It takes about 0.16 eV to lift an electron across the gap of YPtSb.

Y6Ge2.5S14 is a semiconductor with a gap of about 1.71 eV.

For YCrB4, E_g = 0.2 eV.

For YV2Al20, the gap is zero.

What is the gap of Ir3Y? It has none, as it is a metal.

YNi4B is a metal (E_g = 0 eV).